ZnSe0.5Te0.5 has a bandgap of 2.3 eV.

Ba₂ZnS₃ possesses a bandgap of approximately 3.18 eV.

Cd0.9716Zn0.0284Te exhibits a bandgap of about 1.53 eV.

Zn₃WN₄ is known to have a bandgap of about 4.0 eV.

Zn₂PN₃ has a 3.7 eV bandgap.

The accepted value for the bandgap of Cu₂ZnSiSe₄ is around 2.2 eV.